Antimony(III) iodide is a semiconductor whose bandgap is 2.3 eV. Consider germanium(II) iodide (GeI2), which has a bandgap of approximately 2.59 eV. C18H42Bi2I9N3 is a semiconductor with a bandgap of 2.02 eV. Bismuth monoiodide (BiI) is a narrow-gap material whose bandgap is around 0.14 eV.